The conduction band of HfS₂ lies approximately 1.96 eV above its valence band.

For HfNCl, $E_g$ = 3.5 eV.

Hf0.3Ti0.7Se2 has a 0.1 eV forbidden gap.

HfZr₂ is a metal ($E_g$ = 0 eV).